Experiment gives CrCoNi (Fm-3m) a Poisson's ratio of 0.29. Experiment gives W (Im-3m, polycrystal, 295 K) a Poisson's ratio of 0.28. Experiment gives ZrCoBi (F-43m, polycrystal, 295 K) a Poisson's ratio of 0.278. Experiment gives Y2O3 (Ia-3, polycrystal, 99.7% dense) a Poisson's ratio of 0.299. Experiments find that Pu (Fddd, at 519 K, by resonant ultrasound spectroscopy, on a polycrystal) has a Poisson's ratio of 0.242. Experiment gives Zr0.88Ce0.12O2 (P42/nmc) a Poisson's ratio of 0.32. Experiment gives Np (Pnma, polycrystal, 298 K) a Poisson's ratio of 0.22. Experiments find that InP (F-43m) has a Poisson's ratio of 0.292. Experiments find that Ti5Si3 (P63/mcm, hexagonal D88 (Mn5Si3 type)) has a Poisson's ratio of 0.22. Experiments find that HfC (Fm-3m, polycrystal, 95% dense, 298 K) has a Poisson's ratio of 0.166. Experiment gives Fe (Im-3m, polycrystal, 295 K) a Poisson's ratio of 0.29. Experiments find that KCl (Fm-3m) has a Poisson's ratio of 0.277. Experiment gives In4Se3 (Pnnm, powder) a Poisson's ratio of 0.25. Experiments find that Bi(SbTe2)3 (R-3m) has a Poisson's ratio of 0.28. Experiment gives WSi2 (I4/mmm) a Poisson's ratio of 0.15. Experiment gives InAs (F-43m) a Poisson's ratio of 0.282.